Experimental results

Na6CdS4 (P63mc, diffuse reflectance) was studied experimentally, and its band gap equals 2.9 eV.
As measured, TaNO (C2/m, powder, optical) is found to have a band gap of 2.0 eV.
As measured, BiOF (P4/nmm, optical gap) is found to have a band gap of 3.6 eV.
Al0.57Ga0.43N (P63mc, wurtzite, optical transmission) was studied experimentally, and its band gap equals 4.5 eV.
CsPb0.5Sn0.5I3 (Pnma, film, optical absorption) was studied experimentally, and its band gap equals 1.3 eV.
As measured, Sr2Sb2S3O2 (P21/c, powder, diffuse reflectance) is found to have a band gap of 2.4 eV.
WO3 (P21/c, powder, monoclinic, UV-Vis diffuse reflectance) was studied experimentally, and its band gap equals 2.9 eV.
HgSO4 (Pmn21, UV-Vis-NIR transmittance, 298 K) was studied experimentally, and its band gap equals 4.1 eV.
GaN (P63mc, wurtzite, 2 K) was studied experimentally, and its band gap equals 3.5 eV.
As measured, KZrCuS3 (Cmcm, powder, diffuse reflectance) is found to have a band gap of 1.4 eV.
SnTe (Fm-3m) was studied experimentally, and its band gap equals 0.2 eV.
As measured, Al2O3 (C2/m, film, reflection electron energy loss spectroscopy) is found to have a band gap of 6.9 eV.
As measured, CdAl2Se4 (I-4, optical energy gap, 13 K) is found to have a band gap of 3.1 eV.
As measured, Sc0.20Al0.80N (P63mc, film, wurtzite, optical absorption) is found to have a band gap of 5.4 eV.
BaNbO2N (Pm-3m, powder, diffuse reflectance) was studied experimentally, and its band gap equals 2.0 eV.